{"formula": "Rb2SnBr6 (Fm-3m)", "source": "measured", "elastic constant C44 [GPa]": 8.4}
{"formula": "Fe1.09Ni2.91 (Fm-3m)", "source": "measured", "elastic constant C44 [GPa]": 119}
{"formula": "Bi12SiO20 (I23, 295 K)", "source": "measured", "elastic constant C44 [GPa]": 25}
{"formula": "V (Im-3m, 300 K)", "source": "measured", "elastic constant C44 [GPa]": 43}
{"formula": "KLiSO4 (P63, at room temperature, by ultrasonic measurement, on a single crystal)", "source": "measured", "elastic constant C44 [GPa]": 22}
{"formula": "RbBr (Fm-3m, 4.2 K)", "source": "measured", "elastic constant C44 [GPa]": 4.1}
{"formula": "Te (P3121, at room temperature, on a single crystal)", "source": "measured", "elastic constant C44 [GPa]": 31}
{"formula": "Fe80.49Ga19.5N0.01 (Im-3m)", "source": "measured", "elastic constant C44 [GPa]": 126}
{"formula": "LiH (Fm-3m)", "source": "measured", "elastic constant C44 [GPa]": 42}
{"formula": "FePd3 (Pm-3m, L12 ordered (Cu3Au type), 80 K)", "source": "measured", "elastic constant C44 [GPa]": 90}
{"formula": "LiCl (Fm-3m, 300 K)", "source": "measured", "elastic constant C44 [GPa]": 25}
{"formula": "EuTi0.95Nb0.05O3 (Pm-3m, cubic perovskite, 370 K)", "source": "measured", "elastic constant C44 [GPa]": 113}
{"formula": "ZrSiO4 (I41/amd, 295 K)", "source": "measured", "elastic constant C44 [GPa]": 113}
{"formula": "Ta (Im-3m, 300 K)", "source": "measured", "elastic constant C44 [GPa]": 82}
{"formula": "AlPO4 (P3121)", "source": "measured", "elastic constant C44 [GPa]": 43}
{"formula": "CoSi (P213, 300 K)", "source": "measured", "elastic constant C44 [GPa]": 116}
{"formula": "SrCO3 (Pnma)", "source": "measured", "elastic constant C44 [GPa]": 33}
{"formula": "LiI (Fm-3m, 295 K)", "source": "measured", "elastic constant C44 [GPa]": 14}
{"formula": "Cu0.9977Au0.0023 (Fm-3m)", "source": "measured", "elastic constant C44 [GPa]": 74}
{"formula": "LaAg (Pm-3m, 270 K)", "source": "measured", "elastic constant C44 [GPa]": 21}
{"formula": "C (Fd-3m, doped, diamond)", "source": "measured", "elastic constant C44 [GPa]": 571}